| Crystal | Eg (eV) |
|---|---|
| InGaS₃ | 2.73 |
| Cd₂GaAgS₄ | 2.28 |
| CeErS₃ | 1.3 |
| RbZnAgS₂ | 2.05 |
| NaSnAsS₄ | 2.17 |
| SnS1.76Se0.24 | 1.95 |
| LaS0.513Se0.487F | 2.35 |
| In₆S₇ | 0.64 |
| ZnHg₃S₂Cl₄ | 2.65 |
| Li₂ZnSnS₄ | 2.87 |